| Crystal | Band-gap energy (eV) |
|---|---|
| Ge7Ir3 | 0 |
| zinc germanium dinitride (ZnGeN2) | 3.3 |
| V3Ge2 | 0 |
| UGe3 | 0 |